The valence and conduction bands of ZnSc2S4 are separated by 2.1 eV. CoSc is a metal (E_g = 0 eV). CeScO3 exhibits a bandgap of 2.91 eV. The valence and conduction bands of ScNbO4 are separated by approximately 4.8 eV. What is the bandgap of Sc6OsTe2? It has none, as it is a metal. For Sc2O3, the bandgap is 6.0 eV. The bandgap of RhSc is 0 eV, as it is metallic. For NaSc(SeO3)2, E_g = 5.5 eV. What is the bandgap of PtSc? It has none, as it is a metal. ScRuSi is a metal, with no bandgap.